Si0.046Ge0.945Sn0.009 is characterized by a band gap of 0.7 eV.

For CeTiGe, the band gap is zero.

GeO2 (rutile) (Eg = 4.68 eV) is a wide-gap material.

Ge2Y has no band gap: it is a metal.

What is the band gap of magnesium germanide (Mg2Ge)? It is 0.54 eV.

Germanium telluride's band gap is approximately 0.7 eV.

Another example is EuCdGeS4, with a band gap of 2.5 eV.

Ge3Rh5 has a band gap of 0 eV. It is a metal.

RhGe4 is a metallic conductor, and has no band gap.

Take the band gap of BaGe7P12 to be about 1.6 eV.